Measured properties

VSe2 (P-3m1, film, 16.9 nm): Ferromagnetic Curie temperature of a 16.9 nm flake of VSe2 after conversion from the octahedral (1T) to the trigonal prismatic (2H) phase; the 1T phase is paramagnetic at room temperature by measurement -> value 418.5 K
BaTiO3 (P4mm): Ferroelectric Curie temperature (tetragonal to cubic) of BaTiO3 with 35% of Ba replaced by Sr by measurement -> value 294 K
VO2 (P42/mnm, polycrystal): Temperature of the transition on heating from the V-V dimerised monoclinic M2 phase to rutile, with 20% of V replaced by Ti (342 K for the metal-insulator transition of undoped VO2 in the same work) by measurement -> value 367 K
ZrSiO4 (I41/amd): Van't Hoff slope B of the solubility of dilute Ti on the Si site of zircon, in log10(ppm Ti) = A + B/T with rutile and quartz at unit activity (ZrSiO4 + TiO2 = ZrTiO4 + SiO2). Negative means that replacing Si by Ti is endothermic; the enthalpy, -2.303 R B, is about +92 kJ per mole of Ti by measurement -> value -4800 K
Ni (Fm-3m, polycrystal): Ferromagnetic Curie temperature of Ni with 7.2 at.% Cr, lowered from 627 K in pure Ni by measurement -> value 248 K
MnTe (P63/mmc): Néel temperature (easy-plane antiferromagnetic order) of MnTe with about 2% excess Mn (Mn1.02Te0.98), the excess being expected, but not shown, to sit in tetrahedral interstitial holes; no shift from the literature value for MnTe is reported by measurement -> value 307 K
Co3S4 (Fd-3m): Approximate magnetic transition temperature of Co2.94Fe0.06S4 (Fe on 2% of the Co sites), from 57Fe Mössbauer spectra: below it a six-line magnetic spectrum appears beside a quadrupole doublet. The kind of order is not stated, and the authors ascribe the transition to the parent Co3S4 by measurement -> value 95 K
NiWO4 (P2/c): Néel temperature of NiWO4, below which the Ni spins order as a collinear antiferromagnet with k = (1/2,0,0): ferromagnetic Ni sheets alternating in sign along a by measurement -> value 62 K
InSb (F-43m, film): Ferromagnetic Curie temperature of InSb with 11% of the In replaced by Fe by measurement -> value 200 K
CaF2 (Fm-3m): Activation energy (as E/kB, uncertainty 7 K) for reorientation of the Cr2+F8 complex on a Ca site in CaF2 between its equivalent orthorhombic Jahn-Teller minima, from the low-temperature ultrasonic relaxation peak (total Cr 4.74e19 per cm3, about 0.2% of Ca sites) by measurement -> value 132 K
BaTiO3 (P4mm): Ferroelectric Curie temperature with half of the Ba replaced by Pb (Ba0.5Pb0.5TiO3), up from 393 K for pure BaTiO3 by measurement -> value 623 K
CrO2 (P42/mnm, powder): Ferromagnetic Curie temperature of undoped CrO2, the reference point of a series with V replacing Cr by measurement -> value 396 K
VO2 (P42/mnm, polycrystal): Temperature of the metal-insulator transition on heating, from the V-V dimerised monoclinic M2 phase to rutile, with 10% of V replaced by Ti (342 K for undoped VO2 in the same work) by measurement -> value 350 K
Fe3Ge (Pm-3m, powder): Ferromagnetic Curie temperature of cubic (L12) Fe3Ge after taking up interstitial nitrogen to Fe3GeN0.24; lowered from 736 K in the nitrogen-free crystal by measurement -> value 614 K
Mn2AlB2 (Cmmm, powder): Ordering temperature of the antiferromagnetic component of the canted state (bounds of 20 K either way) with 81% of the Mn replaced by Fe by measurement -> value 80 K
Ga2FeS4 (P-3m1, along c): Curie-Weiss temperature of FeGa2S4 with the field along [001], fitted over 200-350 K; negative means that the net Fe-Fe exchange is antiferromagnetic, so parallel spins are unfavourable by measurement -> value -165 K